Ge₃Bi₂Te₆
Bandgap: 0.24 eV

Cd0.245Hg0.755Te
Bandgap: 0.14 eV